Table 4. Energy gap of some solids
Material	$E_g$ (eV)
cesium europium trichloride	2.91
KEuPSe₄	1.88
europium monoxide (EuO)	1.12
EuPdIn	0
ZnEuGeS₄	2.26
Li₂EuGeS₄	2.54